Some typical values of the bandgap are 2.97 eV for titanium oxydifluoride, 0 eV for EuFBiS2, 3.12 eV for Ag2ZrF2(SeO3)2, 2.2 eV for silver difluoride (AgF2), 2.2 eV for Cs2AgF4, 2.3 eV for BaCuTeF, 2.24 eV for Sr2SnSe3F2, 6.42 eV for CH6BF4N3, 3.9 eV for KPb2C2O6F and 9.0 eV for nickel difluoride (NiF2).